RbNi2Se2 is a metallic conductor, and has no band gap. K2Zn3Se4's band gap is 3.0 eV. WSe2 possesses a band gap of 1.2 eV. The band gap of SnSe2 is about 1.0 eV.